Band gap
- SrIBr: 5.7 eV
- BiOIO₃: 3.2 eV
- Ba1.8H2.6I: 3.1 eV
- Zn(IO₃)₂: 3.9 eV
- Tl₆SeI₄: 1.86 eV
- CaI₂: 6.0 eV